Reported measurements

MnGaCo2 (Fm-3m, film, 10 nm, 300 K): Strain-induced uniaxial magnetic anisotropy constant along the film normal [001] under biaxial (not uniaxial) tensile strain in the (001) plane, with a = 5.810 A and c = 5.727 A (unstrained 5.77 A), shape anisotropy excluded; negative favours in-plane magnetisation. 10 nm film at 300 K | measured | value -95 kJ/m3